Some typical values of the band gap are 1.32 eV for Ba3In2Cu2Se2O5, 1.78 eV for Bi4BrI3O4, 3.15 eV for Cd2GeO4 and 4.95 eV for NaH3(SeO3)2.